Measured properties

## U0.88Th0.12O2 (Fm-3m, fluorite)
Experimental results
unit cell: a = 5.485 Å

## Sr2PbO4 (Pbam)
Experimental results
unit cell: a = 6.155 Å, b = 10.06 Å, c = 3.498 Å, 15.47 Å³ per atom

## BaCdAs2O7 (P-1)
Experimental results
unit cell: a = 5.811 Å, b = 7.295 Å, c = 7.72 Å

## H12C3N2ClO (P21/c, 100 K)
Experimental results
unit cell: 8.62 Å³ per atom

## ScRh (Pm-3m)
Experimental results
unit cell: a = 3.206 Å

## Li4Cu0.9Ni0.1TeO6 (C2/m, 295 K)
Experimental results
unit cell: a = 5.268 Å, b = 8.786 Å, c = 5.229 Å

## BaSrFeReO6 (Fm-3m)
Experimental results
unit cell: a = 7.964 Å

## UAu2Si2 (I4/mmm, powder, 293 K)
Experimental results
unit cell: a = 4.223 Å, c = 10.29 Å